Values from experiment

compound	Néel temperature (measured) [K]
NiO6U2 (P321, by magnetic susceptibility and specific heat)	35.3
PrFe2Ge2 (I4/mmm, of the Pr moments, by magnetisation, heat capacity and resistivity, on a single crystal, for Pr)	14.6
TbCo2Si2 (I4/mmm, of the Tb moments, from the DC magnetic susceptibility, for Tb)	45
CaMnSi (P4/nmm, roughly, by neutron diffraction)	360
Dy2CoGa8 (P4/mmm, of the Dy moments, by magnetic susceptibility, on a single crystal, for Dy)	18
Na2IrO3 (C2/m, from magnetic neutron reflections, on co-aligned single crystals)	15
TbFe3(BO3)4 (P3121, roughly, of the Fe moments, by specific heat and magnetisation, on a single crystal, for Fe)	40
CaRhO3 (Cmcm)	90
ReCl5 (P21/c, the upper of two magnetic transitions, by magnetic susceptibility and specific heat)	35.5
AgErSi (P-62m, by neutron diffraction, on a polycrystal)	2.6
ErSb (Fm-3m, the middle of a hysteresis loop, by neutron diffraction, on a single crystal)	3.54
La2Cu2O5 (Pbam, by NMR and muon spin relaxation)	120